Energy gap
- GeBi4Te7: 0.21 eV
- Ba3GeTeS4: 2.5 eV
- cesium hexaiodotellurate (Cs2TeI6): 1.5 eV
- Sr2CdTeO6: 3.8 eV
- VAl(TeO4)2: 2.9 eV
- PbGd2Te4: 0.46 eV